CsPb2Cl5 is a wide-gap material. Its band gap is around 4.27 eV.

InPb is metallic, so its band gap is 0 eV.

Pb2V3Se5O18 possesses a band gap of approximately 3.14 eV.

Pb3Ca is metallic, so its band gap is 0 eV.

The valence and conduction bands of PbTe0.55Se0.35S0.1 are separated by about 0.32 eV.

KPb2Br5 has a 4.12 eV band gap.